Some typical values of the forbidden gap are 0 eV for BiLa, 2.57 eV for CuLa3GeS7, 3.65 eV for La2MoO6, 0 eV for La2Rh3Si5, 0 eV for GeLaPt, 0 eV for La3Pd5Si, 2.0 eV for La5Cu6O4S7, 0.5 eV for LaBiSSeO, 2.8 eV for La2S3 and 3.6 eV for La2Mo3O12.